Bandgap
- YOs₄P₁₂: 0 eV
- Ag₆PS₅Br: 1.95 eV
- CdP₄: 1.0 eV
- IrP₂: 1.1 eV